| Crystal | Forbidden gap (eV) |
|---|---|
| Ag₂ZnGeS₄ | 2.5 |
| EuCdGeS₄ | 2.5 |
| CuInS1.2Se0.8 | 1.16 |
| CsBaAsS₄ | 2.91 |